Some typical values of the band gap are 1.13 eV for CuGa0.25In0.75Se2, 1.3 eV for CuIn5S8, 2.9 eV for InSbMoO6, 1.38 eV for In2FeS4, 3.26 eV for Zn3GaInS6, 3.8 eV for YInO3, 2.4 eV for TaIrSn, 0.4 eV for IrAsSb, 0 eV for LaIrP and 0.5 eV for Pr3IrO7.